Values from experiment

As measured, Ca2IrO4 (P-62m) is found to have a unit cell of a = 9.423 Å, c = 3.195 Å, 11.70 Å³ per atom.

Co0.85Mn0.15Fe2O4 (Fd-3m) was studied experimentally, and its unit cell equals a = 8.364 Å.